Values from experiment

[measured] BaTiO3 (Pm-3m, powder): Approximate rise of the optical band gap when 80% of the Ti is replaced by Sn: gap of cubic BaTi0.2Sn0.8O3 minus that of undoped BaTiO3 (tetragonal at room temperature); positive means a wider gap: value = 0.35 eV
[measured] Pt (Fm-3m): Formation energy of one Pt vacancy in high-purity platinum (positive: costs energy), from quenching, ±0.04 eV: value = 1.2 eV
[measured] LiF (Fm-3m, 300 K): Photon energy of the peak of the F-centre optical absorption band (one electron trapped at a fluorine vacancy), inside the band gap of LiF, at 300 K, after separating overlapping bands: value = 5.08 eV
[measured] AlGaAs2 (F-43m): Threshold photon energy for exciting the Sn deep donor (DX) centre from its ground state into its shallow, effective-mass-like configuration in direct-gap Ga0.69Al0.31As (31% Al, not 50%): value = 0.8 eV